Reported measurements

compound & method & heat capacity [J/(mol K)] \\
\hline
Fe (Im-3m, 298.15 K) & experiment & 25.1 \\
TiN (Fm-3m, 300 K) & experiment & 37.2 \\